For K₂FeGe₃Se₈, E_g = 1.95 eV.

The accepted value for the band gap of GdFeO₃ is 2.21 eV.

FeGeU has a band gap of 0 eV. It is a metal.

For Tm₂Fe₃Si₅, the band gap is zero.

SmFe₄P₁₂ is metallic, so its band gap is 0 eV.

The band gap in FeTe₂ amounts to approximately 0.92 eV.